Some typical values of the band gap are 3.12 eV for Ba₂SrSc₂Cu₂S₂O₅ and 2.2 eV for Cu₆PS₅Br.